Laboratory data

composition	magnetic order (measured)
Fe2Se2O7 (Pccn, orthorhombic Pccn, 4 K)	antiferromagnetic
K2NiF4 (I4/mmm, with neighbouring spins antiparallel in the NiF₂ planes, at low temperature)	antiferromagnetic
NpNi2 (Fd-3m, of the Np moments, down to 4 K, by magnetisation and neutron diffraction, for Np)	ferromagnetic
CsVBr3 (P63/mmc, in a 120° triangular pattern, by neutron scattering, at low temperature)	antiferromagnetic
MnV2O4 (Fd-3m, noncollinear, with the V moments canted, at 5 K, by neutron diffraction, on a powder)	ferrimagnetic
HoOs2Si2 (I4/mmm, incommensurate, k = (0.3, 0, 0) and (0.22, 0, 0), at 1.5 K, by neutron diffraction)	antiferromagnetic
Gd2Be2GeO7 (P-421m, down to 0.49 K, by magnetic susceptibility and magnetisation, on a powder)	antiferromagnetic
V3Al (Fm-3m, D03 (pseudo-Heusler), 300 K)	antiferromagnetic
EuIn2As2 (P63/mmc, hexagonal, 6 K)	antiferromagnetic
Cu4GdIn (F-43m, of the Gd moments, with frustrated planes between the ordered ones, by neutron diffraction, on a powder, at low temperature, for Gd)	antiferromagnetic
U3Cu3Sn4 (I-43d, cubic Y3Au3Sb4-type)	antiferromagnetic
LaFe4Cu3O12 (Im-3, of the Fe moments, from the magnetic susceptibility, for Fe)	antiferromagnetic